Measured properties

- ZrOs2 (P63/mmc, from the normal state's heat capacity, on a polycrystal): Sommerfeld coefficient (experimental) 8.02 mJ/(mol K²)
- CeSiRu (P4/nmm): Sommerfeld coefficient (experimental) 220 mJ/(mol K²)
- LaNiC2 (Amm2, from 3.5 to 20 K, from the heat capacity, on a polycrystal): Sommerfeld coefficient (experimental) 7.7 mJ/(mol K²)
- UAlRh (P-62m): Sommerfeld coefficient (experimental) 60 mJ/(mol K²)
- AlNiU (P-62m): Sommerfeld coefficient (experimental) 160 mJ/(mol K²)
- NpIr2 (Fd-3m, in the normal state above the Néel temperature): Sommerfeld coefficient (experimental) 230 mJ/(mol K²)
- UBe13 (Fm-3c, roughly): Sommerfeld coefficient (experimental) 1100 mJ/(mol K²)
- URhSi (Pnma, extrapolated from below the Curie temperature, from the heat capacity, on a slightly silicon-poor single crystal): Sommerfeld coefficient (experimental) 177 mJ/(mol K²)
- UIrGe (Pnma, in the antiferromagnetic state): Sommerfeld coefficient (experimental) 16 mJ/(mol K²)
- UIn3 (Pm-3m): Sommerfeld coefficient (experimental) 40 mJ/(mol K²)
- CeRh2As2 (P4/nmm, roughly, in a high magnetic field that suppresses superconductivity, in the limit of 0 K, from the heat capacity, on a single crystal): Sommerfeld coefficient (experimental) 1000 mJ/(mol K²)
- TaSe2 (P63/mmc, with the Fermi surface partly gapped by charge-density waves, from the heat capacity): Sommerfeld coefficient (experimental) 4.5 mJ/(mol K²)